For Pd2SnTm, the energy gap is zero. Zr3Tl is a metal (Eg = 0 eV). Tl4GeSe4 is known to have an energy gap of 1.6 eV. It takes about 2.19 eV to lift an electron across the energy gap of Tl2In2SeS3.